What is the band gap of diindium trisulfide? It is about 2.0 eV. Sr₂InSbO₆'s band gap is 4.2 eV. The valence and conduction bands of Ba₂InSbSe₅ are separated by 1.92 eV. For UNi₂In, the band gap is zero. HgIn₂Te₄ has a 0.86 eV band gap. The valence and conduction bands of Ba₃In₂O₆ are separated by 2.8 eV.